CuInS0.4Se1.6 is characterized by a band gap of 0.99 eV. What is the band gap of Ga0.6In1.4Se3? It is 2.09 eV.